The forbidden gap in K0.3MoO3 amounts to approximately 0.15 eV.

Take the forbidden gap of cysteine (C3H7NO2S) to be around 4.68 eV.

For NaYbO2, $E_g$ = 4.5 eV.

The conduction band of Lu2SO2 lies 4.48 eV above its valence band.

Another example is holmium orthovanadate (HoVO4), with a forbidden gap of 3.79 eV.

What is the forbidden gap of iron(II) niobate? It is 2.08 eV.